MgY₂S₄ has a wider band gap (2.38 eV) than Cu₃YS₃ (1.78 eV). CsZnYSe₃ is a semiconductor whose band gap is 2.41 eV. For Ru₂YZn₂₀, the band gap is zero.